| Compound | E_g (eV) |
|---|---|
| C24H66N6O3Bi3I17 | 1.59 |
| CuH3C4IN | 2.28 |
| Zn2BHO4 | 5.33 |
| InOOH | 3.7 |